Values from experiment

[measured] ZrO2 (Fm-3m, powder): Pressure above which zirconia with 3 mol% Y2O3 takes the cubic fluorite structure on compression at room temperature (reversible transition from the tetragonal phase; cubic up to at least 40 GPa): value = 28 GPa